With an energy gap of around 3.6 eV, Na2Zn2S3 is a wide-gap material. With an energy gap of 0.9 eV, NaV2O5 is a semiconductor. Cs2NaY0.997Ce0.003Br6 ($E_g$ = 6.16 eV) is an insulator. NaSbS2 exhibits an energy gap of 1.73 eV. The valence and conduction bands of Na2BaSnS4 are separated by approximately 3.27 eV. Na2H3C3N3O4 has an energy gap of about 5.06 eV. For Na, the energy gap is zero. What is the energy gap of Na2SrGeS4? It is approximately 3.8 eV. Ba3NaN has an energy gap of 0 eV. It is a metal. NaI ($E_g$ = 5.9 eV) is an insulator.